Values from experiment

compound	value (lab-measured) [meV/GPa]
SiC (P63mc, 4-layer polytype): rise of the indirect band gap of 4H-SiC per GPa of hydrostatic pressure, up to 5 GPa	2.7
WS2 (P63/mmc, 295 K): Shift of the direct A exciton energy of bulk WS2 per GPa of hydrostatic pressure, linear fit up to about 1.7 GPa at room temperature (positive: the energy rises under compression; this is not the indirect fundamental gap)	24
SnO2 (P42/mnm, 7 K): Hydrostatic pressure coefficient of the exciton binding energy (positive: binding strengthens under compression)	0.87
PbS (Fm-3m): Hydrostatic pressure coefficient dEg/dP of the direct band gap of bulk rock-salt PbS (negative: the gap narrows under compression)	-91
AlN (P63mc, 4.2 K): Slope of the lowest (A) exciton energy of wurtzite AlN, which tracks the band gap, with uniaxial stress along the a axis [11-20]. Tensile stress is positive: the energy falls by 21.8 meV per GPa of tension. Measured under compression, which raises it	-21.8
InCuS2 (I-42d): Rate at which the direct band gap of chalcopyrite CuInS2 rises with hydrostatic pressure, dEg/dP (positive means the gap widens; linear, measured in runs up to 10 GPa)	24
NiMoO4 (C2/m, 295 K): Initial slope of the direct optical band gap of α-NiMoO4 with quasi-hydrostatic pressure (not biaxial strain), at room temperature; negative means that the gap, 2.99 eV at ambient pressure, narrows under compression	-25
Al0.2Ga0.8N (P63mc, wurtzite, 295 K): direct gap at Gamma, as measured on sapphire, uncorrected for substrate	37.2
CdS (P63mc, 78 K): Pressure coefficient dE/dP of the A and B band-edge exciton energies of wurtzite CdS at 78 K; positive means the edge rises with pressure (43 +/- 3 meV per GPa)	43
NiWO4 (P2/c, powder): Slope dEg/dP of the fundamental band gap of wolframite NiWO4 under hydrostatic, not uniaxial, pressure; uncertainty 0.2 meV/GPa. Negative means the gap narrows on compression	-12
BN (P63/mmc): Pressure coefficient dE/dP of the optical absorption edge (indirect gap) of hexagonal BN under hydrostatic pressure up to 2.3 GPa; negative means the edge moves to lower energy on compression (uncertainty 1 meV/GPa)	-36
WS2 (P63/mmc, 300 K): A exciton, direct transition at K	24
BaMoO4 (I41/a): Pressure coefficient dEg/dP of the direct band gap of scheelite BaMoO4 under hydrostatic pressure from ambient to 6.2 GPa (negative: the gap narrows on compression; 4.43 eV at ambient pressure)	-4.4
CdTe (F-43m): Hydrostatic pressure coefficient of the band gap of zincblende CdTe, dEg/dP (positive: the gap widens under compression)	75
CdIn2S4 (Fd-3m): pressure coefficient of the band gap	70
VSe2 (P-3m1, 1T): omega2 branch near (0 2.25 0.7) r.l.u., linear increase up to 13 GPa	0.3
PbS (Fm-3m, nanostructure): Hydrostatic pressure coefficient of the lowest exciton peak (confined gap) of 3.0 nm rock-salt PbS nanocrystals, linear fit from ambient to about 5 GPa (negative: red shift under compression)	-40.6
PbS (Fm-3m, nanostructure): Pressure coefficient of the lowest exciton absorption peak of quantum-confined rock-salt PbS nanocrystals 3.0 nm in diameter, linear fit from ambient to about 5 GPa (negative: red shift on compression)	-40.6
WSe2 (P-6m2, nanostructure, 1 layer, 295 K): Pressure coefficient of the A exciton (lowest direct K-K transition) of a bare WSe2 monolayer lying on the diamond anvil in a hydrostatic medium, up to about 12 GPa at room temperature; negative means the energy falls with pressure (after a slight initial rise). The authors infer that the bare sheet feels essentially uniaxial out-of-plane compression rather than hydrostatic stress	-3.1
Al0.12Ga0.88N (P63mc, wurtzite, 295 K): direct gap at Gamma, as measured on sapphire, uncorrected for substrate	37.3
Al2GaN3 (P63mc, 295 K): Linear hydrostatic pressure coefficient dE/dP of the direct band gap of wurtzite Al0.6Ga0.4N at 295 K, from the measured absorption-edge shift (37.2 meV/GPa) after an elastic correction for the stiffer sapphire substrate, which the authors regard as an upper limit for the free-standing alloy; positive means the gap widens under compression	41.5
Ga2HgS4 (I-4): Hydrostatic pressure coefficient dEg/dP of the direct band gap of HgGa2S4, linear fit below 3 GPa (positive: the gap widens under compression); second of two runs, uncertainty ±4 meV/GPa	42
PbS (Fm-3m, nanostructure): Pressure coefficient of the lowest exciton absorption peak of quantum-confined rock-salt PbS nanocrystals 6.7 nm in diameter, linear fit from ambient to about 5 GPa (negative: red shift on compression)	-61
NiMoO4 (C2/m, 295 K): initial pressure coefficient of the direct band gap	-25
WS2 (P63/mmc): Hydrostatic pressure coefficient dE/dP of the A exciton (lowest direct transition at K, not the indirect fundamental gap) of bulk WS2, at room temperature up to about 1.7 GPa; positive means the energy rises with pressure; uncertainty 1 meV/GPa	24
InN (P63mc): Hydrostatic pressure coefficient dE/dP of the band-edge photoluminescence peak of wurtzite InN with 3.6e17 electrons per cm3 (approximate value); positive means a blueshift under compression	27